| Compound | Band gap (eV) |
|---|---|
| Dy₂Mo₂O₇ | 0.17 |
| Ba₂DySbO₆ | 4.52 |